Co0.6Zn0.4Fe2O4 is a semiconductor with a band gap of 1.32 eV.

CeCo2Si2 is metallic, so its band gap is 0 eV.

Co4La3Sn13 is a metallic conductor, and has no band gap.

For BaCo2As2, the band gap is zero.